| Compound | Eg (eV) |
|---|---|
| K2Fe4O7 | 1.44 |
| iron diselenide | 0.9 |
| LaFe2As2 | 0 |
| Na2FeH4C5(N2O)3 | 2.45 |
| diiron phosphide (Fe2P) | 0 |
| CsFe2As2 | 0 |